RuSi is characterized by a forbidden gap of around 0.26 eV.

B6Si is a semiconductor with a forbidden gap of 0.5 eV.

The forbidden gap of Mg0.457Mn0.543SiN2 is 3.6 eV.

TaGe0.5Si1.5 has no forbidden gap: it is a metal.